Consider lithium carbonate, which has a bandgap of 7.5 eV.

For yttrium dicarbide (YC2), the bandgap is zero.

CaC6 is a metal (E_g = 0 eV).

Cysteine (C3H7NO2S) has a 4.68 eV bandgap.